Consider Cu₆Si₆O₂₄H₁₂, which has a bandgap of around 3.8 eV. Take the bandgap of CuTe₂I to be around 1.2 eV. NaCu₅S₃ possesses a bandgap of around 0.49 eV. Another example is Cu₂SiS₃, with a bandgap of about 2.56 eV.